As measured, K3Ta2AsS11 (Cc, 100 K) is found to have a unit cell of 24.2 Å³ per atom.
As measured, NdSF (P4/nmm) is found to have a unit cell of a = 3.93 Å, c = 6.91 Å.
CeNiIn (P-62m) was studied experimentally, and its unit cell equals a = 7.52 Å, c = 3.97 Å.
As measured, KCrAs2O7 (P-1) is found to have a unit cell of a = 6.32 Å, b = 6.42 Å, c = 8.18 Å.
CH10N2O5 (P2/c, 150 K) was studied experimentally, and its unit cell equals 7.8 Å³ per atom.
Yb2O2CN2 (P-3m1, powder) was studied experimentally, and its unit cell equals c = 8.12 Å.
TbCo2Si2 (I4/mmm, polycrystal) was studied experimentally, and its unit cell equals a = 3.88 Å, c = 9.74 Å.
As measured, HoP5O14 (C2/c) is found to have a unit cell of 12.8 Å³ per atom.
As measured, Na7Au5S6 (Pbcn) is found to have a unit cell of a = 10.42 Å, b = 7.02 Å, c = 22.27 Å, 22.6 Å³ per atom.
Cr2P4O13 (P21/c) was studied experimentally, and its unit cell equals 11.8 Å³ per atom.
ZnH8C3N2O6 (P212121, 120 K) was studied experimentally, and its unit cell equals a = 7.3 Å, b = 7.95 Å, c = 13.82 Å, 10.0 Å³ per atom.
As measured, YbPd3 (Pm-3m) is found to have a unit cell of a = 4.04 Å, 16.5 Å³ per atom.
As measured, K5YbMo4O16 (C2/c) is found to have a unit cell of 16.5 Å³ per atom.
As measured, C19H24CuN10S2 (P-1, 293 K) is found to have a unit cell of 10.3 Å³ per atom.
As measured, La2Mn3Cu9P7 (P-6, 173 K) is found to have a unit cell of a = 9.64 Å, c = 3.9 Å.
LiRuF6 (R-3, powder, 299 K) was studied experimentally, and its unit cell equals a = 5.07 Å, c = 13.52 Å.
As measured, RbBa4Sb3O (I4/mcm) is found to have a unit cell of c = 16.43 Å.
As measured, PbTe (Fm-3m, powder, 295 K) is found to have a unit cell of a = 6.46 Å.
As measured, Fe1.9576Al0.0424O3 (R-3c) is found to have a unit cell of a = 5.03 Å, c = 13.76 Å.
Ru0.97W0.03B2 (Pmmn) was studied experimentally, and its unit cell equals c = 4.05 Å.
As measured, Al3Pd2 (P-3m1) is found to have a unit cell of a = 4.23 Å, c = 5.17 Å.
As measured, Na4UO5 (I4/m, powder, 300 K) is found to have a unit cell of a = 7.55 Å, c = 4.64 Å.
Hg3Te2IBr (C2) was studied experimentally, and its unit cell equals 33.3 Å³ per atom.
As measured, Rb2CO3 (P21/c) is found to have a unit cell of 18.0 Å³ per atom.